Cu2Sn3S7 is a semiconductor whose bandgap is 0.93 eV. CuTe2 is a metal, with no bandgap. With a bandgap of 3.09 eV, Ba3Sc2Cu2Se2O5 is a wide-gap material. Cu0.68Ag0.3InTe2 ($E_g$ = 0.9 eV) is a semiconductor.